The band gap of NiPS3 is approximately 1.6 eV. Ag2BaSnS4 is a semiconductor with a band gap of about 1.88 eV. With a band gap of approximately 2.8 eV, Ba3Sc1.5In0.5O5Cu2S2 is a semiconductor. Sm4GaSbS9 is a semiconductor. Its band gap is 2.23 eV. The band gap of LaOCuS is 3.1 eV. NaInSnS4 (Eg = 2.4 eV) is a semiconductor. The conduction band of Y6Ge2.5S14 lies about 1.71 eV above its valence band. Li2SrSiS4 is a wide-gap material with a band gap of approximately 3.94 eV. ZnS2 has a 2.7 eV band gap. Sr2GeGa2S6O is characterized by a band gap of 3.15 eV.